MnCdTe2
Band gap: 2.1 eV

CeCo2Si2
Band gap: 0 eV

CeCo12B6
Band gap: 0 eV

CeZn3P3
Band gap: 0.37 eV

Ce2RhIn8
Band gap: 0 eV

CeSi
Band gap: 0 eV

CeMg3
Band gap: 0 eV

CeCu2Si2
Band gap: 0 eV

CeVO4
Band gap: 1.8 eV

Ce7Rh3
Band gap: 0 eV